CsCu5S3 exhibits a bandgap of approximately 1.41 eV.

The bandgap in CuIr2S4 amounts to around 0.15 eV.

Another example is Pb5Sb4S11, with a bandgap of approximately 1.32 eV.

It takes 1.19 eV to lift an electron across the bandgap of Zr0.2Ti0.8S3.

What is the bandgap of Cu2Sn0.5Si0.5S3? It is about 1.4 eV.

RuS1.95 is a semiconductor with a bandgap of 1.36 eV.

ThSO (Eg = 2.22 eV) is a semiconductor.

AgPbSbS3 has a bandgap of approximately 1.5 eV.

It takes 1.88 eV to lift an electron across the bandgap of Cu2CdGeS3.2Se0.8.

The bandgap in K2ZnS2 amounts to 3.9 eV.